AlPO₄ has a band gap of about 8.1 eV.

The band gap of Co(SiP)₃ is around 1.46 eV.

The band gap of EuNi₂P₂ is 0 eV, as it is metallic.

The band gap is 2.2 eV in CuPS₃, against 0.37 eV in CeZn₃P₃.

Ni₁₂P₅ is a metal, with no band gap.